The bandgap in cobalt(II) tantalate (CoTa₂O₆) amounts to 3.22 eV.

Cobalt(III) oxide is a semiconductor with a bandgap of about 1.8 eV.